elemental erbium
Band gap: 0 eV

Er3GaS6
Band gap: 3.08 eV

MgEr2S4
Band gap: 2.38 eV

europium sulfide (EuS)
Band gap: 1.65 eV